KCeSiS4
Band gap: 2.68 eV

TiSiRu2
Band gap: 0.24 eV

CeNiSi2
Band gap: 0 eV

trinickel silicide
Band gap: 0 eV

Mn0.47Zn0.53SiN2
Band gap: 3.8 eV

SrAlSi
Band gap: 0 eV

samarium dititanate (Sm2Ti2O7)
Band gap: 3.5 eV

samarium niobate
Band gap: 4.95 eV

SmCo9Si4
Band gap: 0 eV

KSmGeSe4
Band gap: 2.2 eV